KCaF3
Bandgap: 10.86 eV

Ca2GdSbO6
Bandgap: 4.7 eV

CaPtSi3
Bandgap: 0 eV

Ca2Ge7O16
Bandgap: 5.5 eV

Ba2Ca(BO2)6
Bandgap: 6.97 eV

CaCl2
Bandgap: 10.5 eV

Ba0.928Ca0.072Si2
Bandgap: 1.17 eV

Ca2Sn
Bandgap: 0.9 eV

CaNi2
Bandgap: 0 eV

Ca2CuO2Cl2
Bandgap: 2.04 eV